With a band gap of 4.1 eV, TaO2F is a wide-gap material.

For BaB2O4, E_g = 6.2 eV.

Take the band gap of Bi2O2(BO2(OH)) to be 2.85 eV.

The band gap of BaNb2O6 is 3.77 eV.

Y2SiO5 possesses a band gap of approximately 6.69 eV.

The band gap in SrSi2O2N2 amounts to about 5.88 eV.